Values from experiment

Researchers measured LaFeAsO (P4/nmm, give or take 0.03, against α-iron, at 298 K, by Mössbauer spectroscopy, on a polycrystal, for Fe) and found that its isomer shift is 0.44 mm/s. When FeHO2 (Pnma, against α-iron, at room temperature, by Mössbauer spectroscopy, for Fe) is measured, the isomer shift is 0.35 mm/s. When EuZnSn (Pnma, against EuF₃, by Mössbauer spectroscopy, for Eu) is measured, the isomer shift is -11 mm/s.